The bandgap is 0 eV for LaSe, 0 eV for La6Ni6P17, 3.9 eV for La4Ti3O12, 9.7 eV for LaF3, 0 eV for GaLa3, 0 eV for LaSi, 5.3 eV for La2O2SO4, 5.6 eV for LaLuO3, 8.7 eV for LaPO4 and 0 eV for LaRu4As12.